BaSn(PO₄)₂
Band gap: 3.65 eV

Ga0.2In0.8P
Band gap: 1.54 eV

CeFe₄P₁₂
Band gap: 0.13 eV

LiCoPO₄
Band gap: 4.6 eV